BiNa is a metal, with no bandgap. Ca₅Bi₂(NH)₂ ($E_g$ = 0.94 eV) is a semiconductor. The bandgap is 3.5 eV in LiTa₃(Bi₂O₇)₂, against 1.37 eV in Ba2As1.25Bi0.75Se5. MgBi₂O₆ has a bandgap of about 1.8 eV. The accepted value for the bandgap of Bi₃O₄Cl is around 2.8 eV. It takes approximately 1.8 eV to lift an electron across the bandgap of ZnBi₂O₆. Hg₄BiS₂Cl₅ is a semiconductor with a bandgap of 2.52 eV. Consider TlBiP₂Se₆, which has a bandgap of around 1.23 eV. What is the bandgap of KBiS₂ (alloy)? It is around 1.23 eV.